YbV2BiO8 has a forbidden gap of about 2.6 eV.

Ytterbium trialuminide (YbAl3) is a metal (E_g = 0 eV).

It takes about 0.3 eV to lift an electron across the forbidden gap of ytterbium hexaboride.

Ytterbium monoarsenide (YbAs) is a metal, with no forbidden gap.

Yttrium palladium borocarbide is a metallic conductor, and has no forbidden gap.

Y2I2C2 is a metal, with no forbidden gap.